Laboratory data

| composition | bulk modulus [GPa], lab-measured |
|---|---|
| Mn4Ta2O9 (P-3c1, powder) | 153.3 |
| BiSbTeSe2 (R-3m) | 46.5 |